| Crystal | Bandgap (eV) |
|---|---|
| terbium tantalate (TbTaO4) | 4.0 |
| tantalum (Ta) | 0 |
| trilithium tantalate (Li3TaO4) | 4.65 |
| TbMn2O5 | 1.4 |
| terbium orthochromite | 3.27 |
| TbV2BiO8 | 2.62 |
| TbCo9Si4 | 0 |
| Tb4Ti(SeO)4 | 0.33 |
| Tb4GaSbS9 | 2.44 |
| SrTb2S4 | 2.88 |